The band gap is 2.31 eV in Ba8Sn4S15, against 2.15 eV in BaPd(SeO3)2. The band gap in Ba4SiSb2Se11 amounts to around 1.43 eV. What is the band gap of BaBiSe3? It is 0.9 eV. BaCu13 is a metallic conductor, and has no band gap. BaOs4Sb12 has no band gap: it is a metal.